Measured properties

composition	unit cell (lab-measured)
YTiO3 (Pnma, 295 K)	b = 7.602 Å
AgO (C2/c)	13.33 Å³ per atom
K2Ni2(SO4)3 (P213, cubic langbeinite, 100 K)	a = 9.819 Å
ZrH12C3N2F6 (P21/c, 298 K)	9.15 Å³ per atom
Cu0.824Ni0.374Sn (P63/mmc)	a = 4.206 Å, c = 5.108 Å
CsPrZnTe3 (Cmcm, 153 K)	a = 4.49 Å, b = 16.647 Å, c = 11.929 Å
Cu2MnSiS4 (Pmn21, powder, 2 K)	a = 7.526 Å, b = 6.424 Å, c = 6.182 Å
BaTiO3 (P4mm, powder, 295 K)	a = 3.998 Å, c = 4.035 Å
DyMnO3 (P63cm)	a = 6.182 Å, c = 11.453 Å, 12.64 Å³ per atom
BiSCl0.925I0.075 (Pnma)	a = 7.879 Å, b = 4.008 Å, c = 9.925 Å
K3HoSi2O7 (P63/mcm)	a = 9.84 Å, c = 14.321 Å, 15.40 Å³ per atom
HfTi (P63/mmc)	a = 3.08 Å